Take the band gap of PdSe to be 0.2 eV.

What is the band gap of CuSSe? It has none, as it is a metal.

Consider Cd0.45Mg0.55Se, which has a band gap of 2.82 eV.

Another example is ZnSc2S2.8Se1.2, with a band gap of about 1.83 eV.

The valence and conduction bands of TlInSe₂ are separated by 1.21 eV.

What is the band gap of Nb₃Se₁₂I? It is 0.2 eV.

With a band gap of around 1.7 eV, AgGaSnSe₄ is a semiconductor.

Eg(Pb₂P₂Se₆) = 1.88 eV.

What is the band gap of Cs₂MgSn₃Se₈? It is 1.92 eV.

CsCdYSe₃ is a semiconductor with a band gap of about 2.54 eV.